The accepted value for the bandgap of Ba2SnSe3F2 is approximately 2.49 eV.

PbTe0.65Se0.35 is known to have a bandgap of 0.3 eV.